The valence and conduction bands of LaWN3 are separated by around 1.2 eV.

Bi2Mo0.94W0.06O6 is characterized by a band gap of around 2.56 eV.

OsW2 is metallic, so its band gap is 0 eV.

Bi2W2O9 is characterized by a band gap of 3.0 eV.

BiFeWO6 has a 2.35 eV band gap.

CuWO4 is known to have a band gap of 2.3 eV.

Mo0.91W0.09Te2 has a band gap of approximately 0.98 eV.

Consider Ba2NiWO6, which has a band gap of 3.2 eV.

For NaBi(WO4)2, the band gap is approximately 3.47 eV.

Consider CsZr0.5W1.5O6, which has a band gap of about 3.5 eV.